BiS2 possesses a band gap of around 1.1 eV.

Consider Cu3GdS3, which has a band gap of approximately 1.62 eV.

The band gap in Li2ZnSnS4 amounts to approximately 2.87 eV.

Pb9As4S15 is a semiconductor whose band gap is about 1.6 eV.